The gap is 0 eV for YFe2Ge2, 3.6 eV for Y4S3(Si2O7), 2.7 eV for YVSe2O8 and 7.5 eV for Cs2LiYCl6.